Reported measurements

composition	value (lab-measured) [K]
SrAl4 (I4/mmm): Charge-density-wave ordering temperature of pure SrAl4 (no Al replaced by Ga, x = 0), the reference point for Ga substitution	243